Energy gap
- iron thiogermanate (Fe2GeS4): 1.36 eV
- LaFS0.51Se0.49: 2.35 eV
- SnS1.62Se0.38: 1.79 eV
- CdLa2S4: 2.6 eV
- nickel disulfide: 0.27 eV
- Ho3GaS6: 3.03 eV